| compound | band gap [eV], measured |
|---|---|
| CaS (Fm-3m, roughly, an indirect gap between Γ and X, at an unstated temperature) | 4.43 |
| SrTi0.89Zr0.11O3 (Pm-3m, UV-visible absorption onset) | 3.17 |
| GaP (F-43m, surface-barrier photoresponse) | 2.2 |
| CuInSe2 (I-42d, absorption edge from reflectance and transmittance) | 1.0 |
| SrCu2O2 (I41/amd) | 3.3 |
| Cu2ZnSnSe4 (I-4, film, kesterite, photoluminescence excitation, 4.2 K) | 1.03 |
| Ga2Se3 (F-43m, film, zinc blende, optical absorption) | 2.0 |
| Ag2CrO4 (Pnma, powder) | 1.75 |